For Ge0.946Sn0.054, E_g = 0.61 eV.

It takes 3.4 eV to lift an electron across the forbidden gap of SnBr2.